Some typical values of the band gap are 1.89 eV for K2SnAs2S6 and 1.3 eV for CuIn5S8.